| Material | Energy gap (eV) |
|---|---|
| IrTe2 | 0 |
| Zn3V2TeO10 | 2.96 |
| RuTe2 | 0.25 |
| Bi1.5Sb0.5Te1.7Se1.3 | 0.24 |
| SnSe0.8Te0.2 | 0.6 |
| SiBiTe3 | 0.25 |